The band gap is 0.85 eV for FeSi2, 0.53 eV for CuFeS2, 2.8 eV for Y3Fe5O12, 0 eV for Ho(FeGe)2, 2.2 eV for GaP0.8As0.2 and 0.9 eV for Ga0.6In0.4As.